The band gap of hexavanadium tridecaoxide is around 0.12 eV. The band gap of Ti0.9375V0.0625O2 is around 2.91 eV.